| composition | value [A], measured |
|---|---|
| B13C2 (R-3m, 293 K): Length of the polar-polar B-B bond within a B12 icosahedron under quasi-hydrostatic compression of 20 GPa, shortened from 1.8053 Å at ambient pressure | 1.7523 |
| NiO (Fm-3m, film): Out-of-plane Ni-O distance (+/-0.02 A) in a (001) NiO film under biaxial compression, with the in-plane Ni-O distance at 2.046 A (about -2.0% in-plane strain, positive is tensile); it is longer than the bulk distance of about 2.09 A | 2.12 |
| MgB2 (P6/mmm, powder, 298 K): Period along c (one MgB2 slab plus one AlB2 slab) of the (0001) MgB2/AlB2 superlattice with one Mg plane alternating with one Al plane (n = 1, ordered MgAlB4), at 298 K | 6.7241 |
| Nb3Sn (Pm-3n, polycrystal): Distance from a Ta dopant on the Nb site to its 2 nearest Nb neighbours along the chain, in Nb3Sn with 3.52 at.% Ta and 23.4 at.% Sn (Nb-Nb in undoped Nb3Sn by the same method: 2.645 Å) | 2.67 |
| Sn(PbO2)2 (P42/mbc): Splitting a minus b of the basal lattice constants of Pb2SnO4 at 2.0 GPa, up from 0.0049 A at ambient pressure: the pseudo-tetragonal cell distorts to orthorhombic Pbam, with a lengthening and b shortening | 1.2393 |
| CdO (Fm-3m, powder, 295 K): Nearest-neighbour Cd-O distance in pure CdO, the x = 0 reference of a Cd1-xCaxO series, at room temperature | 2.347 |
| TaC (Fm-3m, (001) face): Displacement of the first-layer C atoms of TaC(001) from their bulk positions along the surface normal (positive is outward, toward the vacuum) | 0.09 |
| CaFe(SiO3)2 (C2/c, powder, 1.4 K): Fe-Fe distance within a chain (parallel spins) in the antiferromagnetic state at 1.4 K; magnetic ordering lengthens it, from 3.087 A at about 35 K, the Néel temperature | 3.101 |
| BaTiO3 (R3m, film): Common in-plane pseudocubic lattice constant (+/-0.01 A) of a (001) BaTiO3/BaZrO3 superlattice of period 11 nm (nominally 60% BaZrO3 by thickness) at room temperature; between bulk BaTiO3's 3.992 A and bulk BaZrO3's 4.192 A | 4.14 |
| Ca2N (R-3m, powder, 295 K): Lattice constant c (hexagonal axes, across the layers) of layered R-3m Ca2N compressed to 0.8 GPa at room temperature | 18.76 |
| CaSi2 (P-3m1): Lattice constant c of trigonal CaSi2 compressed by an applied pressure of 15.0 GPa (pressure, not biaxial strain; absolute value, which shrinks as pressure rises) | 4.3951 |
| CdAl2S4 (I-4, powder, 300 K): Lattice constant c under 9.9 GPa of hydrostatic pressure, down from 10.085 Å at 1 atm | 9.664 |